The forbidden gap in SrSe amounts to 3.81 eV. Cd0.56Mg0.44Se exhibits a forbidden gap of approximately 2.7 eV.